Sr(SbO3)2's forbidden gap is 5.0 eV. It takes about 3.3 eV to lift an electron across the forbidden gap of Sb5O7I.